| Compound | $E_g$ (eV) |
|---|---|
| Bi₂Ti₂O₇ | 3.0 |
| Li₂WO₄ | 4.1 |
| BaNb₂O₆ | 3.77 |
| BiMnO₃ | 0.9 |
| Eu₂MnGe₂S₆O | 2.34 |
| Sr₂FeGe₂S₆O | 2.24 |
| RbWTaO₆ | 3.8 |
| La₃NbO₇ | 3.9 |
| WO₃ | 2.7 |
| Pb₃O₄ | 2.14 |